Table 3. Energy gap of some solids
Material	Eg (eV)
Bi₃O₄Cl	2.8
Ag₂BiO₃	1.25